Na0.2K0.8AsSe2
Band gap: 2.07 eV

Ni₃Se₄
Band gap: 0 eV

BaGa₂SnSe₆
Band gap: 1.95 eV

RhSe₂
Band gap: 0.6 eV

BaBiSe₃
Band gap: 0.9 eV

In1.2Ga0.8HgSe4
Band gap: 1.79 eV